| Compound | Eg (eV) |
|---|---|
| CdDy2S4 | 2.5 |
| Ba2ThS6 | 2.46 |
| MgYb2S4 | 2.5 |
| copper tungsten sulfide (Cu2WS4) | 2.1 |
| neodymium(III) sulfide | 2.65 |
| niobium disulfide | 0 |